Band gap
- CuGa3S5: 2.4 eV
- gallium (Ga): 0 eV